Experimental results

formula & method & unit cell \\
\hline
Sm0.45Gd2.55S4 (I-43d, 295 K) & experiment & a = 8.45 Å \\
CaZrO3 (Pnma) & experiment & a = 5.76 Å, b = 8.01 Å, c = 5.58 Å, 12.9 Å³ per atom \\
ZrN (Fm-3m) & experiment & a = 4.58 Å, 12.0 Å³ per atom \\
CdTe (F-43m, film) & experiment & a = 6.49 Å \\